Reported measurements

compound & method & unit cell \\
\hline
C2H5O2N (P21) & experiment & 7.87 Å³ per atom \\
Mg3Pd5 (Pbam, powder) & experiment & a = 5.427 Å, b = 10.588 Å, c = 4.13 Å \\
SnHg6P4Cl6 (P213) & experiment & a = 11.865 Å, 24.56 Å³ per atom \\
K3AlAs2 (P-1) & experiment & a = 9.062 Å, b = 12.164 Å, c = 15.57 Å \\
PrRh3B (Pm-3m, powder, cubic perovskite) & experiment & a = 4.214 Å \\
Ba0.01Pb0.99TiO3 (P4mm) & experiment & a = 3.897 Å, c = 4.134 Å \\
Co0.1Bi2Se3 (R-3m, 295 K) & experiment & a = 4.16 Å, c = 28.69 Å \\
WAs2 (C2/m, powder) & experiment & a = 9.085 Å, b = 3.318 Å, c = 7.69 Å \\
Ga2Ge4Pb3O14 (P321) & experiment & a = 8.405 Å, c = 5.011 Å, 13.33 Å³ per atom \\
SrTa2Bi2O9 (Cmc21) & experiment & a = 25.026 Å, b = 5.524 Å, c = 5.522 Å, 13.63 Å³ per atom \\
SrFe12O19 (P63/mmc, 293 K) & experiment & a = 5.886 Å, c = 23.054 Å, 10.81 Å³ per atom \\
Sr2Si (Pnma) & experiment & a = 8.11 Å, b = 5.15 Å, c = 9.54 Å \\
CeGeRh (Pnma) & experiment & a = 7.429 Å, b = 4.467 Å, c = 7.121 Å, 19.69 Å³ per atom \\
Ba4Ru3O10 (Cmce, 300 K) & experiment & a = 5.774 Å \\
BaTiO2.55H0.45 (P63/mmc, 6-layer polytype, 295 K) & experiment & a = 5.766 Å, c = 14.071 Å \\
ZnH7C3NO6 (P63, 110 K) & experiment & a = 12.592 Å, c = 8.201 Å, 10.43 Å³ per atom \\
EuFeO3 (Pnma) & experiment & a = 5.606 Å, b = 7.685 Å, c = 5.372 Å, 11.57 Å³ per atom \\
Tm26Ru8In9 (P4/mbm, polycrystal) & experiment & a = 11.617 Å \\
EuSn2Au (Cmcm, powder) & experiment & a = 4.539 Å, b = 20.189 Å, c = 4.568 Å \\
Ag2H10C5S2N4 (P2/c, 293 K) & experiment & 11.71 Å³ per atom \\
Co7P6H4O24 (P-1) & experiment & 10.27 Å³ per atom \\
CaF2 (Fm-3m) & experiment & a = 5.463 Å, 13.59 Å³ per atom \\
NaNiBP2O11 (P6122, 293 K) & experiment & a = 9.377 Å, c = 15.848 Å, 12.57 Å³ per atom \\
NbSi2 (P6222) & experiment & a = 4.79 Å, c = 6.59 Å \\
AlH6C2N5F4 (Fdd2, 293 K) & experiment & a = 20.746 Å, b = 35.934 Å, c = 3.59 Å, 9.29 Å³ per atom \\
NdCoPO (P4/nmm, powder) & experiment & a = 3.908 Å, c = 8.172 Å \\
C14H12Cl6Si2 (P-1, 293 K) & experiment & a = 6.433 Å, b = 8.624 Å, c = 9.584 Å \\
NaCeGa4Se8 (Fddd, 293 K) & experiment & a = 12.713 Å, b = 21.138 Å, c = 21.142 Å, 25.36 Å³ per atom \\
K3TmV2O8 (P-3m1, 293 K) & experiment & a = 5.883 Å, c = 7.609 Å \\
GeAs (I4mm, powder) & experiment & a = 3.715 Å, c = 5.832 Å \\
BaFe2P2 (I4/mmm) & experiment & c = 12.422 Å \\
K2MoSeO6 (P21/c) & experiment & 16.50 Å³ per atom \\